{"formula": "SrTiO3 (Pm-3m): Activation energy for diffusion of K in undoped single-crystal SrTiO3 by the pathway assigned to vacancies, most likely Sr vacancies (Arrhenius barrier for K transport, positive; not a substitution energy; K introduced from the surface by a low-energy ion beam)", "source": "lab-measured", "value [eV]": 1.74}
{"formula": "GaSe (R3m): Depth below the conduction band edge of the deep donor level that governs carrier transport in Ge-doped, n-type GaSe (positive means below the edge)", "source": "lab-measured", "value [eV]": 0.58}